uranium diarsenide (UAs2)
Bandgap: 0 eV

uranium dialuminide
Bandgap: 0 eV